Reported measurements

compound	value (measured) [1]
MgSiO3 (Pnma, powder, perovskite, 300 K): K0' from third-order Birch-Murnaghan fit with V0 fixed at 162.4 A3	3.5
WS2 (P63/mmc, few layer): dimensionless phonon shear deformation potential of the E2g Raman mode, from E2g+/E2g- splitting under uniaxial strain	0.56
PdTe2 (P-3m1, powder): Pressure derivative B0' of the bulk modulus (positive means stiffening on compression), from a Birch-Murnaghan fit to the unit-cell volume up to 8 GPa at room temperature (methanol-ethanol medium, B0 = 62.9 GPa)	6.7
BN (P-6m2, nanostructure, 60 layers): Grüneisen parameter of the in-plane E2g Raman mode of a roughly 20 nm h-BN sheet (about 60 layers) under in-plane uniaxial tensile stress, defined as minus the fractional frequency change per unit summed in-plane strain exx + eyy; positive means softening under tension. Stress axis not indexed to the lattice	1.82
CsPb2Br5 (I4/mcm, layered tetragonal, 300 K): B0', third-order Birch-Murnaghan	9.3
Ca (Fm-3m, powder): Pressure derivative of the bulk modulus of fcc Ca, K' = dK/dP at zero pressure (positive: the lattice stiffens on compression), from a third-order Birch-Murnaghan fit of volume against pressure at room temperature, fitted together with K0 = 17.4 GPa	3.22
BaF2 (Fm-3m, powder): Zero-pressure volume of the Ni2In-type P63/mmc phase of BaF2 divided by that of the fluorite phase (below 1 means denser), extrapolated by a Birch-Murnaghan fit to data at 15-33 GPa in helium with K0' fixed at 4.67; uncertainty 0.02	0.86
CaFeSi2O6 (C2/c, monoclinic clinopyroxene, 300 K): K0', third-order Birch-Murnaghan fit	4.3
In (I4/mmm, powder, 78 K): axial ratio c/a of the face-centred tetragonal cell (1 for fcc) at 78 K, in In with 2.002 at.% Sn	1.09
In (I4/mmm, powder, 78 K): axial ratio c/a of the face-centred tetragonal cell (1 for fcc) at 78 K, in In with 0.997 at.% Sn	1.0861
WS2 (P63/mmc, powder): Pressure derivative K0' = dK/dP of the bulk modulus of WS2 (positive means it stiffens under compression), from a third-order Birch-Murnaghan fit (K0 = 61 GPa) to room-temperature volumes up to 25.5 GPa; compressed without a pressure medium, so not strictly hydrostatic; uncertainty 0.3	9
ThC0.95 (Fm-3m, powder, rock salt (B1), 300 K): B0', third-order Birch-Murnaghan fit, 1.2-53.2 GPa	4.6
Mg2SiO4 (Pnma): isothermal Anderson-Grüneisen parameter δT = dln(thermal expansion coefficient)/dln(volume) (positive where compression lowers the expansion coefficient), as one mean over a wide range of temperature, from the bulk modulus's measured fall on heating	5.46
InAs (F-43m, nanostructure): Ratio of the linear thermal expansion coefficient along a to that along c (alpha_a/alpha_c) in wurtzite InAs nanowires; above 1 means the basal plane expands more than the c axis, whereas zinc blende InAs expands isotropically (ratio 1)	1.21
TaC0.99 (Fm-3m, powder, rocksalt (B1), 296 K): (dKT/dP) at zero pressure, third-order Birch-Murnaghan fit	6.1
BN (P63mc, powder, 295 K): Pressure derivative of the isothermal bulk modulus of wurtzite BN, dB0/dp, from the volume measured up to 66 GPa at room temperature and fitted together with B0 = 375 ± 9 GPa; positive means the crystal stiffens under compression (uncertainty ±0.7)	4.9